Band gap
- Pb2.2Sn0.8O4: 2.5 eV
- H4Pb3C4Br4O4: 3.71 eV
- PbSeO4: 4.3 eV
- Pb2Ru2O6.5: 0 eV
- KPbBiSe3: 0.58 eV
- PbTe0.45Se0.35S0.2: 0.34 eV
- CuPb13Sb7S24: 1.44 eV
- PbBiO2Cl: 2.55 eV
- PbO (tetragonal): 1.9 eV
- PbFe2Te4: 0.55 eV